How wide is the bandgap in Hg₇InS₆Cl₅? It's 2.54 eV.

The conduction band of La₂CuSbS₅ lies about 2.06 eV above its valence band.